{"formula": "SnSe (Cmcm)", "source": "experimental", "melting point [K]": 1134}
{"formula": "ErS (Fm-3m)", "source": "experimental", "melting point [K]": 2453}